Cd0.2595Hg0.7405Te has a 0.16 eV forbidden gap.

The forbidden gap is 2.67 eV in CsCdTbSe₃, against 2.57 eV in CsCdDySe₃.

Cadmium chromium sulfide's forbidden gap is 1.6 eV.

EuCdGeSe₄ (E_g = 2.25 eV) is a semiconductor.

Cadmium(II) selenide (CdSe) (E_g = 1.74 eV) is a semiconductor.